Forbidden gap
- Bi0.6Sb1.4Te3: 0.18 eV
- antimony(III) sulfide (Sb₂S₃): 1.7 eV
- cadmium antimonide: 0.45 eV
- Rb₄CuSb₂Cl₁₂: 0.9 eV
- Sr₃AlSb₃: 0.7 eV
- antimony selenide bromide: 1.84 eV